Measured properties

- CaO (Fm-3m, powder): Photon energy of the A excitation band (6s2 1S0 to 6s6p 3P1) of Bi3+ dopant ions in CaO: value (lab-measured) 28935 cm-1
- MgO (Fm-3m): Photon energy at the peak of the lower of two strong ultraviolet absorption bands that trace Fe3+ introduces inside the band gap of MgO (4.3 eV): value (lab-measured) 34700 cm-1
- TaTe4 (P4/mcc, 295 K): Frequency of the lower A1g Raman mode (Te motion) with all Ta replaced by Nb (x = 1 in Ta1-xNbxTe4), slightly up from 136.0 cm-1 in TaTe4 (x = 0), at room temperature: value (lab-measured) 137.4 cm-1
- MnF2 (P42/mnm): Impurity-host exchange integral J2' between an isolated Ni2+ impurity on a Mn site in antiferromagnetic MnF2 and its next-nearest Mn neighbours (opposite sublattice), fitted to five measured impurity magnon frequencies; negative is antiferromagnetic; dilute limit: value (lab-measured) -3.41 cm-1
- BaTiO3 (Amm2, film, 295 K): Room-temperature frequency of the A1(2TO) mode in a (001) BaTiO3/SrTiO3 superlattice with equally thick layers and a period of 64 Å (about 8 Ba then 8 Sr planes); it is down from 278 cm-1 at a period of 136 Å: value (lab-measured) 249 cm-1
- Ga2O3 (R-3c, film): Frequency of the lower A2u infrared TO phonon of corundum Ga2O3 with 76% of Ga replaced by Al; up from 271.5 cm-1 with no Al: value (lab-measured) 378.1 cm-1
- InAs (F-43m): Approximate frequency of the disorder-induced first-order Raman band that appears in InAs(1-x)P(x) when about half of the As is replaced by P (x near 0.5), attributed to the maximum of the transverse acoustic phonon density of states; a band position, not a shift: value (lab-measured) 55 cm-1
- GaP (F-43m, nanostructure): Room-temperature frequency of the E2(low) Raman mode that appears when GaP has the wurtzite structure and is absent in zinc blende: value (lab-measured) 78.1 cm-1
- Bi2Te2Se (R-3m, 295 K): Room-temperature frequency of the highest Raman mode, A1g(2), with all Se replaced by S (x = 1, nominal Bi2Te2S). It is up from 144.5 cm-1 in unsubstituted Bi2Te2Se in the same work; the value is the frequency itself, not the shift: value (lab-measured) 148.5 cm-1
- CdTe (F-43m, film, 300 K): Frequency of the CdTe-like longitudinal optical (LO) phonon in Cd1-xZnxTe at x = 0.10, lowered from 166.5 cm-1 in pure CdTe: value (lab-measured) 162 cm-1
- Ga2O3 (R-3c, film): Frequency of the upper A2u infrared TO phonon of corundum Ga2O3 with 15% of Ga replaced by Al; up from 545.0 cm-1 with no Al: value (lab-measured) 552.3 cm-1
- Sb2Te3 (R-3m, powder): Frequency of the Eg(2) Raman mode with 30% of the Sb replaced by Bi (Bi0.6Sb1.4Te3), down from a literature value of 114.2 cm-1 in pure Sb2Te3: value (lab-measured) 107.8 cm-1
- NO2 (Im-3, 300 K): Raman wavenumber (absolute position, not a shift) of the NO2 wagging mode (nu8, B1g) of cubic alpha-N2O4 compressed to about 8.8 GPa at 300 K; the peak splits and broadens when the pressure is raised from 8.8 to 12.3 GPa: value (lab-measured) 730 cm-1